Measured properties

formula	value (measured) [1e9 dyne/cm2]
RbBr (Fm-3m): Pressure at which RbBr transforms from the rocksalt to the CsCl-type structure (1e9 dyne/cm2 is 1 kbar, or 0.1 GPa)	4.51